| Material | Eg (eV) |
|---|---|
| ZrSnS₃ | 1.16 |
| CuIr₂S₄ | 0.15 |